Experimental results

formula, source, linear thermal expansion coefficient [10⁻⁶/K]
"Tb (P63/mmc, along c, 295 K)", measured, 12.4
"Nb3Ge (Pm-3n, 295 K)", measured, 6.98
"CdO (Fm-3m, 300 K)", measured, 14
"NiH2SO5 (C2/c, along a, 293 K)", measured, 27.6
"Ho (P63/mmc, in the basal plane, 295 K)", measured, 7
"Na24Si136 (Fd-3m, clathrate-II, 295 K)", measured, 7.3
"P (Cmce, powder, along b, 300 to 706 K)", measured, 11.8
"PbTe (Fm-3m, 300 K)", measured, 20.4
"GdScO3 (Pnma, orthorhombic perovskite, 298 to 1273 K)", measured, 10.2
"CsSnBr3 (P4/mbm, powder, 276 K)", measured, 40.3
"CrB2 (P6/mmm, along c, 300 to 1073 K)", measured, 8.81
"Zr2CS (P63/mmc, polycrystal, 298 to 2273 K)", measured, 8.8
"Cu2Cl2O (Fddd, powder, along a, 273 K)", measured, 50.6
"YB2 (P6/mmm, in the basal plane, 300 to 900 K)", measured, 9.4
"TiC0.2N0.8 (Fm-3m, 298 to 1273 K)", measured, 9.28
"CoSi2 (Fm-3m, powder, 300 K)", measured, 10.3
"Ca3(PO4)2 (R-3m, along c, 298 to 923 K)", measured, 13.2
"Al2SiO5 (Pnnm, powder, 300 to 1273 K)", measured, 8.5
"AlN (P63mc, along c, 293 to 1073 K)", measured, 4.2
"LiNbO3 (R3c, along c, from 303 to 767 K, on a near-stoichiometric single crystal)", measured, 2.88
"Ni2Si (Pnma, powder, along a, 295 to 1173 K)", measured, 13.8
"BaWO4 (I41/a, in the basal plane, 298.15 to 573.15 K)", measured, 4.8
"TiO2 (I41/amd, powder, 298.15 K)", measured, 5.78
"Mn2Sb (P4/nmm, in the basal plane, 295 K)", measured, 40